| Compound | Band gap (eV) |
|---|---|
| Pr3IrO7 | 0.5 |
| Sm2CuO4 | 1.2 |
| VOCl | 2.0 |
| C24H26N2O2S2 | 2.74 |
| Ag2O | 1.2 |
| Sr2Sb2O7 | 4.0 |
| K0.5Bi0.5TiO3 | 3.01 |
| YCuOSe | 2.58 |
| ErMnO3 | 1.6 |
| NbAgSe2O7 | 3.12 |